BiOF is known to have a band gap of 3.6 eV.

BiO₂ has a band gap of 2.0 eV.